Band gap
- holmium manganite (HoMnO3): 1.35 eV
- Cu2MnGeS4: 2.21 eV
- MnO2 (β): 0.26 eV
- copper manganese tin sulfide: 1.59 eV
- manganese monoxide: 3.6 eV
- La2Mn2Se2O3: 1.38 eV